Researchers measured LiBiS2 (Fm-3m) and found that its unit cell is a = 5.58 Å.
Researchers measured Fe0.657Co0.339Al0.004 (Im-3m, 295 K) and found that its unit cell is a = 2.862 Å.
When Gd0.033Co4Sb12 (Im-3, doped, skutterudite, 300 K) is measured, the unit cell is a = 9.043 Å.
Researchers measured Cs2LiYCl6 (Fm-3m) and found that its unit cell is a = 10.486 Å, 28.82 Å³ per atom.
When Fe0.98Te0.7Se0.3 (P4/nmm) is measured, the unit cell is a = 3.8 Å.
When AgC5O5N4H4Cl (Cc, 293 K) is measured, the unit cell is 11.89 Å³ per atom.
When Zr1.12Ir0.98Sb0.90 (F-43m, 295 K) is measured, the unit cell is a = 6.292 Å.
Researchers measured MoWSe4 (P63/mmc) and found that its unit cell is c = 12.95 Å.
Researchers measured B2Pb4SO10 (P21/c, 294 K) and found that its unit cell is 14.55 Å³ per atom.
Researchers measured Sn0.969Pd1.986Au0.045 (Pnma) and found that its unit cell is a = 5.652 Å, b = 4.312 Å, c = 8.118 Å.
Researchers measured Sr2ScSbO6 (P21/c, powder, 295 K) and found that its unit cell is a = 5.691 Å, b = 5.678 Å.
When CdH6C2O7 (P-1, 100 K) is measured, the unit cell is 9.67 Å³ per atom.